AsHfOs is a metallic conductor, and has no band gap.

How wide is the band gap in AgCdAsS3? It's around 2.2 eV.

Consider gallium(III) arsenide (GaAs), which has a band gap of approximately 1.42 eV.

LaRu2As2 is a metal (Eg = 0 eV).

In3As2P is known to have a band gap of about 0.7 eV.

Yb2Ni12As7 is a metal (Eg = 0 eV).

InAs0.76P0.24's band gap is approximately 0.61 eV.

How wide is the band gap in cobalt diarsenide? It's 0.35 eV.

Take the band gap of AgHgAsS3 to be 1.9 eV.

For Rb7NbAs4, Eg = 1.8 eV.